Laboratory data

As measured, Ir3Si (I4/mcm, polycrystal, load 0.1 N) is found to have a Vickers hardness of 12 GPa.
Al(FeB)2 (Cmmm, polycrystal, load 1.96 N) was studied experimentally, and its Vickers hardness equals 9.3 GPa.
BaWO4 (I41/a, (001) face, load 0.49 N) was studied experimentally, and its Vickers hardness equals 1.4 GPa.
Pt0.345Rh0.655 (Fm-3m) was studied experimentally, and its Vickers hardness equals 1.1 GPa.
MnS2 (Pa-3, load 0.98 N) was studied experimentally, and its Vickers hardness equals 4.9 GPa.
B4C (R-3m) was studied experimentally, and its Vickers hardness equals 36 GPa.
W0.011Mo0.989 (Im-3m, load 9.81 N, 300 K) was studied experimentally, and its Vickers hardness equals 1.7 GPa.
As measured, Fe2B (I4/mcm) is found to have a Vickers hardness of 13 GPa.
AlMn2B2 (Cmmm, polycrystal, load 1.96 N) was studied experimentally, and its Vickers hardness equals 7.3 GPa.
Pt0.95Mo0.05 (Fm-3m, load 9.81 N) was studied experimentally, and its Vickers hardness equals 1.3 GPa.
As measured, NiS2 (Pa-3, load 0.98 N) is found to have a Vickers hardness of 8.2 GPa.
As measured, HfC (Fm-3m) is found to have a Vickers hardness of 26 GPa.
Co1.25Cr0.75FeGe (Fm-3m, load 1.96 N, 295 K) was studied experimentally, and its Vickers hardness equals 6.6 GPa.
As measured, La2Zr2O7 (Fd-3m, polycrystal, 98.75% dense, load 9.81 N) is found to have a Vickers hardness of 9.7 GPa.
Bi2S3 (Pnma, load 0.98 N) was studied experimentally, and its Vickers hardness equals 2.1 GPa.
Pt0.494Rh0.506 (Fm-3m) was studied experimentally, and its Vickers hardness equals 1 GPa.
As measured, V5Ge3 (I4/mcm, polycrystal) is found to have a Vickers hardness of 7 GPa.
As measured, Sn (I41/amd, polycrystal, load 0.49 N) is found to have a Vickers hardness of 0.07 GPa.
As measured, Cu3VS4 (P-43m, load 0.98 N) is found to have a Vickers hardness of 1.5 GPa.
As measured, Pb0.95Fe0.07Nb1.93Ti0.05Ta0.01O6 (R3) is found to have a Vickers hardness of 4.6 GPa.
Ta0.171Mo0.829 (Im-3m, load 9.81 N, 300 K) was studied experimentally, and its Vickers hardness equals 3.3 GPa.
As measured, MnNi (P4/mmm, polycrystal) is found to have a Vickers hardness of 4.3 GPa.
As measured, Rh0.978Ru0.026Pt0.006Ni0.006As (Pnma, load 0.49 N) is found to have a Vickers hardness of 7.4 GPa.
As measured, Pt0.96Sn0.04 (Fm-3m, load 9.81 N) is found to have a Vickers hardness of 1.4 GPa.